Niobium diboride is a metal, with no band gap. Holmium orthoniobate (HoNbO4) possesses a band gap of about 4.93 eV.